LaRu2P2 has a bandgap of 0 eV. It is a metal. The bandgap of LaTe3 is 0 eV, as it is metallic. LaOs4As12 is a metal (E_g = 0 eV). LaPtBN is a metal, with no bandgap. The accepted value for the bandgap of La2SnSe5 is 1.65 eV. Take the bandgap of LaMnO3 to be 1.1 eV. LaMo6Se8 has a bandgap of 0 eV. It is a metal. What is the bandgap of LaRuSi3? It has none, as it is a metal. LaNi5 has a bandgap of 0 eV. It is a metal. LaRu2As2 is a metallic conductor, and has no bandgap.